Table 1. Band gap of some solids
Material	E_g (eV)
cerium nickel borocarbide (CeNi2B2C)	0
elemental cerium	0
BaCeCuS3	1.8
KCeSiS4	2.68